For holmium nickel borocarbide, the band gap is zero.

GdRh3B is a metal, with no band gap.